| Material | Band gap (eV) |
|---|---|
| BaCuSeF | 3.0 |
| Ca2CuO3 | 1.7 |
| CuYO2 | 3.5 |
| CuFe2Ge2 | 0 |
| Cu2Sn3S7 | 0.93 |
| Cu | 0 |
| KCuCe2S6 | 1.8 |
| Cu3ScS3 | 1.86 |
| Al2Cu | 0 |
| CuAgZnSnS4 | 1.4 |